KNiF3
Band gap: 6.2 eV

KPb2Br5
Band gap: 4.12 eV

KCu3S2
Band gap: 1.46 eV

KI
Band gap: 6.2 eV